GdPdBi
Band gap: 0.08 eV

LaBiSSeO
Band gap: 0.5 eV